| Crystal | Band gap (eV) |
|---|---|
| Y₂Ni₇ | 0 |
| Ni₁₂P₅ | 0 |